Table 2. Band-gap energy of some solids
Material	Eg (eV)
SiHO0.14	2.47
Ba5(BO3)3F	5.3
Mn(SbO2)2	2.65
SiO2	9.0
Ba2CoO2Ag2Se2	1.49
AgBiSeO	0.95